Pb3Na has a gap of 0 eV. It is a metal. The gap in Sr1.31Pb0.69GeSe4 amounts to 1.65 eV.